Measured properties

When CeGeIr (Pnma) is measured, the unit cell is a = 7.072 Å, b = 4.374 Å, c = 7.573 Å, 19.52 Å³ per atom.
Researchers measured Sc6NiTe2 (P-62m, polycrystal, 295 K) and found that its unit cell is c = 3.764 Å.